Experimental results

K8ZrMo6O24 (P21/c) by measurement -> unit cell 17.78 Å³ per atom
Pr2Si3Ni (P6/mmm) by measurement -> unit cell a = 4.045 Å, c = 4.226 Å
Mo2N (I41/amd, film) by measurement -> unit cell a = 4.182 Å, c = 7.993 Å
Sc3CoC4 (C2/m, low-temperature monoclinic, 9 K) by measurement -> unit cell a = 5.532 Å, b = 12.011 Å, c = 5.532 Å
Mg2Zn11 (Pm-3) by measurement -> unit cell a = 8.552 Å, 16.04 Å³ per atom
C3HN (P21, 293 K) by measurement -> unit cell 13.63 Å³ per atom
CdPSe3 (R-3) by measurement -> unit cell a = 6.51 Å
BaMnGe (P4/nmm) by measurement -> unit cell a = 4.5 Å, c = 7.92 Å, 26.73 Å³ per atom
C10H7IN2O (P-1, 293 K) by measurement -> unit cell 12.58 Å³ per atom
CuH12C4NCl3 (P21/c, 173 K) by measurement -> unit cell 11.21 Å³ per atom
BaVO3 (P-3m1, 5-layer polytype, powder) by measurement -> unit cell a = 5.665 Å, c = 11.463 Å
Fe2SiO4 (Pnma) by measurement -> unit cell a = 10.488 Å, b = 6.094 Å, c = 4.822 Å, 11.01 Å³ per atom
TbAg3H6C6N6O3 (P63/mcm, 290 K) by measurement -> unit cell a = 6.669 Å, c = 18.371 Å, 14.15 Å³ per atom
H6C4SN2O4 (P212121, 293 K) by measurement -> unit cell a = 5.175 Å, b = 9.429 Å, c = 13.914 Å, 9.98 Å³ per atom
CuC4O6N4H4 (Pmna, 100 K) by measurement -> unit cell a = 6.701 Å, b = 5.119 Å, c = 11.635 Å, 10.50 Å³ per atom
Bi4O4SeCl2 (I4/mmm, powder) by measurement -> unit cell a = 3.9 Å, c = 26.968 Å
Sr0.7Ca0.3CuO2 (P4/mmm) by measurement -> unit cell c = 3.33 Å
Ti5.04Si2.68Al0.28 (P63/mcm) by measurement -> unit cell a = 7.482 Å, c = 5.157 Å
AgSbH12C6F6 (P21/c, 100 K) by measurement -> unit cell 11.41 Å³ per atom
CdTe (F-43m, film) by measurement -> unit cell a = 6.494 Å
Ca3Cu5Si9O26 (C2/c) by measurement -> unit cell 11.79 Å³ per atom
Ge3Sb2O9 (P63/m) by measurement -> unit cell a = 7.082 Å, c = 9.562 Å, 14.83 Å³ per atom
CuC3N4H5S (P21/c, 296 K) by measurement -> unit cell 10.54 Å³ per atom
Al0.93B2 (P6/mmm, 295 K) by measurement -> unit cell a = 3.003 Å, c = 3.254 Å